With a bandgap of 4.1 eV, BaSiN₂ is a wide-gap material. BaFe₂Se₃'s bandgap is around 0.25 eV. It takes 4.43 eV to lift an electron across the bandgap of BaGeOS₂. The conduction band of Ba₂BiInSe₅ lies around 1.4 eV above its valence band. Ba₂Mg(BO₂)₆ has a bandgap of approximately 6.97 eV. Ba4Hf1.056Zr2.944S12 is a semiconductor whose bandgap is around 1.88 eV.